The valence and conduction bands of HgIn2Se4 are separated by 1.45 eV. Consider Cs2InAgBr6, which has a band gap of 2.36 eV. Take the band gap of Ba4In8Sb16 to be 0.1 eV. The conduction band of TlInS2 lies 2.2 eV above its valence band. InCuSnS4 has a band gap of 1.52 eV. UIn3 is metallic, so its band gap is 0 eV. In4S5 possesses a band gap of approximately 0.9 eV. For In0.75Tl0.25, the band gap is zero. The valence and conduction bands of InGaZn9O12 are separated by approximately 3.02 eV. E_g(In2Ge2O7) = 4.43 eV.